| Compound | Bandgap (eV) |
|---|---|
| Ag₃AuSe₂ | 0.9 |
| BaTiSe₃ | 0.2 |
| CoSe₂ | 0 |
| GaSe | 2.05 |